$E_g$(ZnAl2Se4) = 3.5 eV.

ZnGeP2 possesses a bandgap of around 2.2 eV.

Cd0.9Zn0.1Te's bandgap is 1.57 eV.

Li2ZnSiS4 is a wide-gap material whose bandgap is 3.9 eV.

Cd0.908Zn0.092Te is a semiconductor with a bandgap of about 1.56 eV.

LiZnAs is characterized by a bandgap of approximately 1.51 eV.

The accepted value for the bandgap of BaZnGeSe4 is 2.46 eV.

Zn2GeO4 is a wide-gap material with a bandgap of 4.68 eV.

How wide is the bandgap in BaZnSnS4? It's 3.25 eV.

ZnSnP14 is characterized by a bandgap of 1.6 eV.